Reported measurements

[lab-measured] MoSe2 (P63/mmc, monolayer, 1H monolayer, 300 K): magnitude of A exciton redshift per % biaxial tensile strain (strain estimated from thermal expansion mismatch): value = 103 meV/%
[lab-measured] WS2 (P63/mmc, nanostructure, 1 layer): Shift of the A exciton (optical gap) of monolayer WS2 per 1% of in-plane uniaxial tensile strain, up to 1%, applied by bending the substrate; in-plane crystal direction not stated. Negative means a redshift under tension (uncertainty 2 meV/%): value = -44 meV/%
[lab-measured] P (Cmce, film, 6 layers): Shift of the second subband transition E22 (second valence to second conduction subband, above the band gap) of 6-layer black phosphorus per 1% of in-plane biaxial strain, tensile positive (blueshift under tension); linear fit between -0.3% and +0.3%: value = 167 meV/%
[lab-measured] WS2 (P-6m2, film, 1 layer, 295 K): Shift of the neutral A-exciton emission (direct optical gap) of monolayer WS2 per 1% of equibiaxial in-plane tensile strain, measured from 0 to 0.45%; negative means the energy falls under tension: value = -130 meV/%
[lab-measured] InSe (R3m, few layer, 5 nm, rhombohedral gamma): magnitude of direct gap increase per % in-plane uniaxial compressive strain: value = 140 meV/%
[lab-measured] InSe (R3m, nanostructure, 9 nm): Decrease of the band-gap photoluminescence energy of a 9 nm thick gamma-InSe flake per 1% in-plane uniaxial tensile strain (positive value = gap narrows under tension; strain up to 1.06%, in-plane direction not stated): value = 132 meV/%
[lab-measured] InSe (P-6m2, few layer, 5 layers, epsilon stacking, hexagonal layered): magnitude of direct gap decrease at Gamma per % biaxial tensile strain, 5 layers: value = 195 meV/%
[lab-measured] WSe2 (P63/mmc, nanostructure, 1 layer): Shift of the B exciton energy of monolayer WSe2 per 1% of biaxial expansion of a heated substrate, tensile positive, between about -0.1% and 0.9%; tension lowers the energy. The thermal shift is not subtracted and only part of the substrate strain reaches the sheet: value = -43 meV/%
[lab-measured] GaAs (F-43m, zinc blende, 40 K): red shift of PL peak energy per percent Bi, at higher excitation intensity (localized states filled): value = 87 meV/%